RbH
Forbidden gap: 4.91 eV

NaH3(SeO3)2
Forbidden gap: 4.95 eV